Gap
- K3Cu3Th2S7: 2.49 eV
- ThNiAsN: 0 eV
- ThRh3: 0 eV
- ThTc2: 0 eV
- Th2C3: 0 eV
- Th: 0 eV